The bandgap is 0 eV for TaSi2, 1.6 eV for Ba3Ta2Se9, 0 eV for SbTa3, 2.2 eV for Y2Ta2O5N2, 3.97 eV for LiNb0.55Ta0.45O3, 3.68 eV for SmTaO4, 3.5 eV for KBa2Ta3O10, 0 eV for Ta3Be2, 0 eV for Ta2AlC and 4.4 eV for SrTa2O6 (orthorhombic).